Values from experiment

Experiments find that Cu2Ga0.1Ge0.9Se3 (Imm2, 295 K) has a shear modulus of 21.1 GPa.